Table 6. Band gap of some solids
Material	Eg (eV)
CeSi2	0
CeBe13	0
CaCe2S4	2.15
CeRu4As12	0.1
Ce4Si3S12	2.38
CeRh3B2	0
CeRuSiH	0
CePtSi	0
CeClO	3.05
Ce2SiS5	2.34